Po has no band gap: it is a metal.

Another example is K2PdCl4, with a band gap of about 1.83 eV.

Zr4Pd2O has a band gap of 0 eV. It is a metal.

What is the band gap of Ta2PdSe6? It has none, as it is a metal.

GdPdBi has a 0.08 eV band gap.

BaPd2As2 is a metallic conductor, and has no band gap.